| Compound | Eg (eV) |
|---|---|
| Sr5Ta4O15 | 4.75 |
| Sr3.00N0.92O0.060Sb1.00 | 1.15 |
| Sr2Sb2S3O2 | 2.44 |
| SrPt3P | 0 |
| Rh2Sr | 0 |
| Sr2CdGe2OS6 | 3.13 |
| Sr2NiTeO6 | 3.71 |
| SrAlGe | 0 |
| Cu2SrSiS4 | 3.04 |
| SrCdGeS4 | 2.6 |